ThNF
Bandgap: 3.0 eV

NbN
Bandgap: 0 eV

Li0.02Mg0.99Zr0.99N2
Bandgap: 2.0 eV

CuN3
Bandgap: 4.17 eV